Measured properties

formula & method & value [fraction of Cu replaced by Cd] \\
\hline
Al2CuO4 (Fd-3m, powder): Solubility limit of Cd on the Cu site of CuAl2O4 spinel: the largest x in CdxCu1-xAl2O4 reached by solid-state reaction of the oxides at 1223 K & experiment & 0.58 \\